Eg(KCdCO3F) = 5.11 eV.

KTiNbO5 is a wide-gap material with a band gap of around 3.6 eV.